The valence and conduction bands of Ba2ZnCu2(SeO)2 are separated by approximately 2.22 eV.

For Zn4In2S7, Eg = 2.79 eV.

K2ZnSe2 has a band gap of approximately 3.4 eV.

Sr2Ni0.2Zn0.8TeO6 is a wide-gap material with a band gap of approximately 4.05 eV.

The band gap in ZnGeP2 amounts to approximately 2.2 eV.

ZnSe0.91Te0.09 is characterized by a band gap of about 2.42 eV.